| Material | Band gap (eV) |
|---|---|
| Ca2FeOsO6 | 1.2 |
| Sr2Co(BO3)2 | 3.5 |
| pentasilver orthoperiodate (Ag5IO6) | 1.4 |
| Hg2Ta2O7 | 1.8 |
| Lu0.5Er0.5VO4 | 3.68 |
| beryllium aluminium silicate | 8.9 |